The band-gap energy is 1.41 eV for CsCu5S3 and 3.8 eV for Cs3Cu2I5.